compound, source, value [muB per Mn atom]
SnTe (Fm-3m): Approximate magnetic moment added per Mn atom substituting for Sn in ferromagnetic Sn1-xMnxTe at low temperature, experimental, 4
"TiAl (P4/mmm): Local moment per Mn atom of dilute Mn in gamma-TiAl, from magnetic susceptibility (not an ordered moment), in samples where X-ray diffraction places the Mn on Ti sites rather than Al sites", experimental, 2.3
Fe (Im-3m): Average local magnetic moment of a Mn solute atom in bcc Fe with 1.5 at.% Mn at room temperature (positive = parallel to the Fe magnetisation), experimental, 0
"FeCo (Pm-3m, 4.2 K): Size of the magnetic moment of a dilute Mn atom in bcc Fe-Co, in the high-moment state found for hosts with at least about 8.4 electrons per atom (equiatomic FeCo has 8.5), deduced from saturation magnetization and 55Mn NMR at 4.2 K", experimental, 3
Mn3Ge (Pm-3m): Net saturation magnetic moment per Mn atom in the ferromagnetic state reported for bulk cubic L1₂ (Cu3Au-type) Mn3Ge made at high pressure, experimental, 0.87
"Fe (Im-3m): Local magnetic moment per Mn impurity atom in bcc Fe, the largest reported from unpolarised neutrons, uncertainty 0.2 (positive = parallel to the Fe magnetisation; Mn content and temperature not stated)", experimental, 1